Table 9. Gap of some solids
Material	E_g (eV)
zinc tantalate (ZnTa2O6)	4.36
IGZO	3.5
ZnGaTe2	1.2
Zn2InGaO5	3.23
lithium zinc phosphide (LiZnP)	2.04
Zn2In2O5	2.9
Sr(ZnN)2	1.6
Ag2ZnSiS4	3.28
zinc manganese oxide (ZnMn2O4)	1.7
ZnCdSe2	2.1